{"formula": "MgB2 (P6/mmm, polycrystal): Approximate fall in the superconducting transition temperature of MgB2 for each 1% of the Mg replaced by Fe, linear up to 1.2% Fe (positive means a decrease; 38.8 K undoped)", "source": "measured", "value [K per % Fe]": 3}